Table 1. Energy gap of some solids
Material	$E_g$ (eV)
LiLu(MoO4)2	3.58
LiNb0.75Ta0.25O3	4.1